What is the band gap of Sr2Ni0.2Zn0.8TeO6? It is approximately 4.05 eV.

What is the band gap of Sr2Ni0.6Zn0.4TeO6? It is 3.8 eV.

Te is a narrow-gap material whose band gap is about 0.33 eV.

It takes about 2.36 eV to lift an electron across the band gap of ZnS0.5Te0.5.

AgTe (E_g = 0.73 eV) is a semiconductor.

The conduction band of SnSe0.8Te0.2 lies around 0.6 eV above its valence band.